Th3As4 is characterized by an energy gap of approximately 0.43 eV. Fe3Th7 is a metal (Eg = 0 eV).